The forbidden gap in CuCrSnSe4 amounts to around 0.5 eV. For Cr5Ru3, the forbidden gap is zero. The forbidden gap of LaCrGe3 is 0 eV, as it is metallic. For Cs2Cr3As3, the forbidden gap is zero. CoCr2O4 has a forbidden gap of about 2.5 eV. For PdCrO2, the forbidden gap is zero. Cr2B is metallic, so its forbidden gap is 0 eV. The conduction band of CrVO4 lies 2.6 eV above its valence band. What is the forbidden gap of Cr3C2? It has none, as it is a metal. With a forbidden gap of 1.48 eV, CrBr3 is a semiconductor.